Reported measurements

In the laboratory, CeCu4.46Al7.54 (I4/mmm, 298 K) shows a unit cell of a = 8.813 Å, c = 5.16 Å.